In the laboratory, HfSe2 (P-3m1, scanning tunnelling spectroscopy, 295 K) shows a band gap of 1.0 eV.

In the laboratory, EuFeO3 (Pnma, nanostructure, diffuse reflectance) shows a band gap of 2.39 eV.

According to lab measurements, BaTiS3 (P63cm, hexagonal room-temperature phase, scanning tunnelling spectroscopy, 300 K) has a band gap of 0.3 eV.

According to lab measurements, VO2 (P21/c, film, monoclinic M1 insulator, ellipsometry and reflectance, 295 K) has a band gap of 0.5 eV.